The band gap is 3.3 eV for lanthanum(III) iodide, 2.3 eV for lanthanum sesquiselenide, 2.57 eV for CuLa3GeS7, 0.5 eV for LaBiSSeO, 4.6 eV for La3SnGa5O14, 3.1 eV for LaOCuS, 5.3 eV for lanthanum bromide, 2.3 eV for La3GaS5O, 0 eV for LaRu2Si2 and 1.6 eV for Ba2LaBiO6.